Measured properties

GeO2 (P42/mnm): Photon energy of the slow sub-gap luminescence band of rutile GeO2 crystals, ascribed to the triplet-to-singlet transition of an oxygen-deficient centre modified by sodium from the growth flux (not shown to be an isolated oxygen vacancy). It is an emission energy within the centre, not a shift of the gap by measurement -> value 2.3 eV
MgO (Fm-3m): Photon energy of the optical absorption band that Na adds inside the MgO gap: the neutral [Na]0 centre, a dilute Na+ on a Mg site with a hole trapped on a neighbouring oxygen. It is a vertical bound-polaron (hole transfer) transition, not a thermal acceptor level or a change of the host's band gap by measurement -> value 1.58 eV
Sn (Fd-3m): Tetragonal shear deformation potential b of the Gamma8+ band edge of alpha-Sn (Bir-Pikus convention). Biaxial (001) strain splits the fourfold level by 2|b(e_zz - e_xx)|; in-plane tension opens a gap and in-plane compression gives a Dirac semimetal by measurement -> value -2.3 eV
ZnO (P63mc, film): Band gap of a wurtzite (0001) ZnO/MgO superlattice with unequal layers, 1.3 nm of ZnO and 6.0 nm of MgO per period (the gap itself, not a shift) by measurement -> value 3.7 eV
Na3Sb (P63/mmc, film): Electron affinity (vacuum level minus conduction-band minimum) of a Na3Sb photocathode film with no defined face: upper end of the 2.0 to 2.4 eV range estimated from measured photoemission by measurement -> value 2.4 eV
WS2 (P63/mmc, film, 2 layers, 100 K): Valence band offset at K across a single WS2/WSe2 (0001) interface, one monolayer of each: the WSe2-like band maximum minus the WS2-like band maximum (positive means WSe2 lies higher) by measurement -> value 0.58 eV
BAs (F-43m, 80 K): Photon energy of the photoluminescence peak assigned to carbon donor-acceptor pair recombination (C on B as donor, C on As as acceptor) in BAs with trace carbon at 80 K, below the 1.71 eV indirect band-edge peak of the same crystal; the assignment to carbon rests on SIMS and calculated levels by measurement -> value 1.4 eV
CdS (P63mc, film): Optical band gap to which CdS films fall, from 2.39 eV, as ion-implanted Fe rises to 12.03 at.% (the authors attribute the drop to implantation disorder and grain growth) by measurement -> value 2.17 eV
MoSeS (P3m1, film, 1 layer, 13 K): Approximate downward shift of the local conduction band minimum at the core of a single native charge-trap defect in monolayer Janus MoSSe, relative to the surrounding normal region (positive means lowered). The authors assign the defect to a Se vacancy as its likely origin, without direct chemical identification by measurement -> value 0.45 eV
CdTe (F-43m): Optical photoionization threshold of the V2+/V3+ level that substitutional vanadium introduces in the CdTe gap (lowest photon energy that ionizes the level, which lies 0.95 eV below the conduction band) by measurement -> value 1.03 eV
ZnSnP2 (I-42d): Height above the valence band maximum of the shallow hole trap (acceptor level A1) that the authors assign to the Zn-on-Sn antisite; positive means inside the gap; uncertainty 0.01 eV by measurement -> value 0.12 eV
WS2 (P63/mmc, film, 2 layers, 12 K): Energy of the direct A exciton (1s, the higher of two split components) in a WS2 bilayer with the unchanged 2H (AA') stacking, the reference for 2.099 eV in a bilayer with 3R (AB) stacking, which is about 4 meV lower. This is an exciton energy, not the indirect band gap by measurement -> value 2.103 eV
ZnO (P63mc, surface, (000-1) face, wurtzite, 300 K): change of ionisation energy on H adsorption relative to clean surface by measurement -> value -0.4 eV
LiGa (Fd-3m): Activation energy of Li+ hopping (a migration barrier on the vacancy-bearing Li sublattice, not a formation energy) in β-LiGa with 50 at.% Li by measurement -> value 0.11 eV
TlPbI3 (Cmcm): Photon energy of the higher of two low-temperature cathodoluminescence peaks from deep traps in as-grown TlPbI3, well below the 2.17 eV absorption gap of the same crystal; the authors suggest vacancy-type defects but do not identify which by measurement -> value 1.48 eV
GaN (F-43m, film, 300 K): Room-temperature interband emission peak of a zincblende (001) GaN/AlN superlattice with unequal layers (40 periods of 2.1 nm GaN / 0.9 nm AlN / 1.6 nm GaN / 3 nm AlN), assigned to the 2.1 nm GaN wells; it lies above the 3.26 eV free-exciton peak of the cubic GaN buffer in the same sample by measurement -> value 3.64 eV
BaSi2 (Pnma, film): Hole trap level attributed to the Si vacancy in undoped BaSi2, approximate energy above the valence band maximum (Si site not identified) by measurement -> value 0.27 eV
MgO (Fm-3m, 77 K): Photon energy of the optical absorption peak of the singly positive oxygen vacancy (F+ centre, one trapped electron) in MgO, at liquid-nitrogen temperature by measurement -> value 4.96 eV
SrTiO3 (Pm-3m, powder): Depth of the unoccupied mid-gap Rh4+ acceptor level below the conduction band minimum of Rh-doped SrTiO3 (positive means below the minimum), with Rh substituting on the Ti site, not the Sr site by measurement -> value 1.5 eV
SiC (P63mc, 4-layer polytype): Depth of the vanadium acceptor level (V3+/V4+) below the conduction band edge in 4H-SiC (Ec minus level, positive is deeper in the gap) by measurement -> value 1.11 eV
CdS (P63mc): Effective activation energy (+/- 0.03 eV) for thermal quenching of the 2.1 eV emission from excitons trapped at isolated Te atoms on S sites in CdS; dilute Te by measurement -> value 0.2 eV
InSe (R3m, 10 K): Photon energy (about 1.28 eV) at 10 K of the emission from excitons bound to vacancies made in a bulk-like InSe flake by Ar plasma, below the free exciton at about 1.31 eV. The peak grows with plasma time; the authors take the vacancies to be Se vacancies, without identifying them directly by measurement -> value 1.28 eV
SiC (P63mc, 6-layer polytype): Depth of the acceptor-like deep level of tungsten below the conduction-band edge in n-type 6H-SiC (Ec minus level; positive means inside the gap), for dilute implanted W by measurement -> value 1.16 eV
SrO (Fm-3m): Photon energy of the A-band excitation (6s2 1S0 to 6s6p 3P1) of Pb2+ activator ions in SrO, the lowest absorption band that the dopant adds below the host's absorption edge; an absolute transition energy, not a shift by measurement -> value 3.5 eV
SnO2 (P42/mnm, film): Bowing parameter b of the dipole-allowed direct gap (not the forbidden fundamental gap) of rutile Sn1-xGexO2 against Ge fraction x, for light polarised perpendicular to c; the onset shifts to higher energy with Ge, and by the usual convention positive b means a gap b x(1-x) below the linear interpolation by measurement -> value 0.7 eV
CdGeAs2 (I-42d): Peak photon energy of the broad sub-gap absorption band in CdGeAs2 seen only with light polarised along c, below 200 K, assigned to a transition from one of the top two valence bands to the deep acceptor attributed to the Cd vacancy (an optical peak, not the thermal level) by measurement -> value 0.38 eV
CdTe (F-43m, 80 K): Valence-band shear deformation potential b of CdTe, from the light-hole/heavy-hole exciton splitting under 0.05% biaxial compression in the (001) plane. Convention: E(hh gap) - E(lh gap) = -2b(1+2C12/C11)e, with in-plane strain e positive in tension, so negative b puts the heavy-hole gap lowest under compression (uncertainty 0.18 eV) by measurement -> value -0.91 eV
Cs2TeCl6 (Fm-3m, powder): Indirect optical (Tauc) gap at a pressure of 2.7 GPa and room temperature, down from 2.68 eV at 1 atm by measurement -> value 2.66 eV
AlGaAs2 (F-43m): Activation energy for thermal emission of an electron from the Sn deep donor (DX) level to the conduction band in Sn-doped Ga1-xAlxAs, independent of Al fraction; it is the level's depth plus the capture barrier by measurement -> value 0.19 eV
Ni (Fm-3m, fcc): neutral Ni vacancy in bulk Ni by measurement -> value 1.6 eV
GaN (P63mc, nanostructure): Near-band-edge photoluminescence peak of heavily Mg-doped GaN (3.3% Mg by XPS), red-shifted from 3.43 eV in the undoped sample grown the same way by measurement -> value 3.39 eV
CsPb2Cl5 (I4/mcm): Band gap (absorption edge) at atmospheric pressure, the starting point of a hydrostatic compression run in which it falls to 4.227 eV at 3.78 GPa by measurement -> value 4.269 eV